composition	value (experimental) [kJ/kg]
N2 (P63/mmc, 35.6 K): Latent heat absorbed when orientationally ordered cubic alpha-N2 (Pa-3, also described as P2_13) turns into hexagonal beta-N2 (P6_3/mmc) at about 35.6 K and low pressure: H(beta) minus H(alpha) per kg of nitrogen, positive meaning the cubic phase lies lower	7.7